Values from experiment

In0.9Sn0.1 (I4/mmm, 78 K) was studied experimentally, and its unit cell equals c = 5.03 Å.
As measured, Al4Fe2Si5O18 (Cccm, 298 K) is found to have a unit cell of a = 9.824 Å, b = 17.231 Å, c = 9.289 Å, 13.56 Å³ per atom.
Rb2LiNbS4 (P-1) was studied experimentally, and its unit cell equals 27.91 Å³ per atom.
Sm3NiGaS7 (P63, powder) was studied experimentally, and its unit cell equals a = 9.68 Å.
ZnH8C2S2N6 (P21/c) was studied experimentally, and its unit cell equals 11.26 Å³ per atom.
Cd0.94Cu0.06O (Fm-3m, film) was studied experimentally, and its unit cell equals a = 4.675 Å.
UBrN (P4/nmm) was studied experimentally, and its unit cell equals a = 3.944 Å, c = 7.95 Å.
Pt (Fm-3m) was studied experimentally, and its unit cell equals a = 3.938 Å, 15.27 Å³ per atom.
As measured, K2PdP2 (Cmcm) is found to have a unit cell of c = 5.9 Å.
As measured, Y(FeP3)4 (Im-3, polycrystal, 295 K) is found to have a unit cell of a = 7.791 Å.
As measured, Ce2CuSbS5 (Ima2, 200 K) is found to have a unit cell of a = 13.373 Å, b = 7.519 Å, c = 7.519 Å, 21.00 Å³ per atom.
H11C6SeIN2 (P21/c, 150 K) was studied experimentally, and its unit cell equals 11.29 Å³ per atom.